Rb₂Ba(MoO₄)₂ is a wide-gap material. Its band gap is about 4.4 eV. SrRbFe₄As₄ is a metal, with no band gap.